Rb₂Au₂I₆
Bandgap: 1.11 eV

AuTeI
Bandgap: 0.9 eV